Table 2. Bandgap of some solids
Material	Eg (eV)
NaBiO3	2.6
NaH3(SeO3)2	4.95
K2Na2Sn3S8	2.38
Na2GeSe3	2.6
NaAl(MoO4)2	4.5
NaYbSe2	1.9
NaNO2	3.14
Na3Si17	0
Na6Si3S8O	3.57
NaSbSe2	1.3